SrSi6N8 is a wide-gap material. Its band gap is around 3.6 eV. Sr2CaWO6 is known to have a band gap of approximately 3.6 eV.